Dy₄Ti(SeO)₄ has an energy gap of approximately 0.31 eV.

Dy₃GaS₆ is known to have an energy gap of around 2.8 eV.